TaFeSb
Bandgap: 0.53 eV

Ta₃Rh
Bandgap: 0 eV

CuTaO₃
Bandgap: 2.23 eV

Ta₃Al
Bandgap: 0 eV

tantalum trisulfide
Bandgap: 0.14 eV

Rb₆Ta₄S₂₅
Bandgap: 2.35 eV

Bi₂InTaO₇
Bandgap: 2.81 eV

K₇TaAs₄
Bandgap: 1.8 eV

TaCuS₃
Bandgap: 1.24 eV

barium metatantalate
Bandgap: 4.1 eV